SrO (Fm-3m): Energy of the A-band emission (6s6p triplet down to 6s2 1S0) of dilute Bi3+ in SrO, a dopant transition within the host gap | lab-measured | value 22990 cm-1
WS2 (P63/mmc, nanostructure): Frequency of the out-of-plane A1g Raman mode of 2H WS2 with 12% of the S replaced by Te (WS1.76Te0.24), lowered from 422.7 cm-1 in undoped WS2 | lab-measured | value 411.5 cm-1
CdCu2GeSe4 (I-42m, powder): Position of the higher of two extra Raman peaks that appear in tetragonal Cu2CdGeSe4 when a nominal 5% of the Se is replaced by S | lab-measured | value 361 cm-1
MoWSe4 (P-6m2, powder): Position of the middle of three broad Raman bands in Mo0.5W0.5SSe, i.e. with half of the Se replaced by S (x = 0.5); an approximate absolute frequency, not a shift | lab-measured | value 355 cm-1